The forbidden gap is 8.12 eV for NH4Be2BO3F2, 2.39 eV for La2CrO6, 5.75 eV for ThO2, 1.96 eV for Pb2Pd(SeO3)2Cl2, 1.29 eV for Ca3Mn2O7, 3.5 eV for LaVO4, 3.5 eV for BaSrZnWO6, 3.55 eV for Ca3V2O8, 5.72 eV for DyOCl and 0.17 eV for Dy2Mo2O7.